LiBa2GaS4's bandgap is about 3.54 eV.

Take the bandgap of CuGaTe2 to be 1.23 eV.

Ga is a metal ($E_g$ = 0 eV).

What is the bandgap of Ga2O3 (β)? It is 4.85 eV.

How wide is the bandgap in Gd4GaSbS9? It's 2.41 eV.

Ga1.8In0.2O3 is a wide-gap material with a bandgap of 4.36 eV.

The bandgap of Sr2GaSbO6 is about 3.83 eV.

How wide is the bandgap in Zn0.9Ga0.1N0.1O0.9? It's around 2.82 eV.

Ga4SnSe7 is known to have a bandgap of 2.55 eV.

Take the bandgap of GaSe0.7Te0.3 to be 1.79 eV.